Experimental results

| compound | unit cell, experimental |
|---|---|
| ZrSO (P213) | a = 5.696 Å, 15.40 Å³ per atom |
| Ce2O2CN2 (P-3m1, powder) | c = 8.361 Å |